Reported measurements

Ag2CdSiS4 (Pmn21, 294 K) by measurement -> unit cell c = 6.524 Å
ScF3 (Pm-3m, powder, cubic ReO3-type) by measurement -> unit cell a = 4.011 Å